Values from experiment

compound	value (experimental) [GPa/GPa]
Mg2SiO4 (Pnma): Zero-pressure slope with hydrostatic pressure of forsterite's elastic constant coupling the 10.20 A and 5.98 A axes (c23 in Pbnm, c12 in Pnma); positive means it rises	2.94
SnO2 (P42/mnm): Hydrostatic pressure derivative of the elastic constant C44, dC44/dP, from data up to 1 GPa (positive: stiffens under compression)	0.88
Ir (Fm-3m, polycrystal): Pressure derivative of the isothermal bulk modulus, dB/dP at zero pressure and 300 K, from a third-order Birch-Murnaghan fit up to 35 GPa in a solid MgO medium (B0 = 360 GPa; positive means stiffening under compression; uncertainty 0.5)	6
Pb (Fm-3m, 80 K): Pressure derivative of the isothermal bulk modulus, dB/dP at zero pressure and 80 K (positive: stiffens under hydrostatic compression), from a third-order Birch-Murnaghan fit to measured volumes	5.5
Ru (P63/mmc, powder, 300 K): Pressure derivative of the bulk modulus of hcp Ru at zero pressure, K0' = dK/dP (positive = stiffens under compression), from a third-order Birch-Murnaghan fit of room-temperature volumes from 0 to 151 GPa (K0 = 323.4 GPa)	4.15
Pt (Fm-3m, powder): Pressure derivative dK/dP of the isothermal bulk modulus at 300 K and zero pressure (positive means stiffening under pressure), from a joint fit of 300-1873 K compression data up to 28 GPa with K0 = 273 GPa; uncertainty ±0.3	4.8
Co (P63/mmc, 300 K): Pressure derivative dC33/dP of the elastic constant C33 of hcp Co, linear fit from 0 to 39 GPa of hydrostatic pressure (positive: stiffens under compression)	7.6
SnO2 (P42/mnm): Hydrostatic pressure derivative of the elastic constant C33, dC33/dP, from data up to 1 GPa (positive: stiffens under compression)	6.28
Mg2SiO4 (Pnma): Zero-pressure slope with hydrostatic pressure of forsterite's shear constant in the plane of the 4.76 A and 5.98 A axes (c55 in Pbnm, c44 in Pnma); positive means stiffening	1.46
FeAsS (P21/c): Pressure derivative of the isothermal bulk modulus at zero pressure, K0' = dK/dP (positive means stiffening under compression), from a third-order Birch-Murnaghan fit to cell volumes up to 28.2 GPa with K0 = 123(9) GPa; uncertainty 0.8; no phase change seen	5.2
Co (P63/mmc, 300 K): Pressure derivative dC11/dP of the elastic constant C11 of hcp Co, linear fit from 0 to 39 GPa of hydrostatic pressure (positive: stiffens under compression)	6.1